| Compound | $E_g$ (eV) |
|---|---|
| lithium phosphate | 8.0 |
| Li3CaMnN3 | 1.19 |
| CaLiAu | 0 |
| Li0.02Mg0.99Zr0.99N2 | 2.0 |
| lithium platinate | 2.3 |
| Li2MgSnSe4 | 2.62 |
| Li0.016Ni0.984O | 3.85 |
| Lu0.5Nd0.5VO4 | 3.65 |
| Lu0.5Er0.5VO4 | 3.68 |
| lutetium sulfide | 3.18 |